What is the band gap of BaSr2Sc2Cu2S2O5? It is around 3.21 eV. Consider NaZrCuS3, which has a band gap of 1.4 eV. Cu2GeS1.2Se1.8 has a 1.26 eV band gap. CuSe2 is a metal, with no band gap.